The conduction band of Ce6Si4S17 lies 2.56 eV above its valence band. With a band gap of 8.9 eV, Be3Al2Si6O18 is an insulator. Cd4SiS6 has a 2.75 eV band gap. The band gap of Ir3Si5 is 1.2 eV.